Forbidden gap
- Fe2Ge2Yb: 0 eV
- elemental iron: 0 eV
- LuFeO3: 2.06 eV
- Sc3FeC4: 0 eV
- Fe0.17ZrSe2: 0.43 eV
- Ca2FeClO3: 2.19 eV